(Al0.11Ga0.89)2O3
Band gap: 4.88 eV

Al0.2Ga1.8O3
Band gap: 4.79 eV

AuGa
Band gap: 0 eV

Ca₂GeGa₂S₆O
Band gap: 3.15 eV

Ga₄SnSe₇
Band gap: 2.55 eV

Cu0.88Ga0.815Ge0.17S2
Band gap: 2.15 eV